For HoB₁₂, the gap is zero. Ag₃AuTe₂ has a gap of 0.58 eV. For UAu₂In, the gap is zero. AuAl₂ is a metal, with no gap.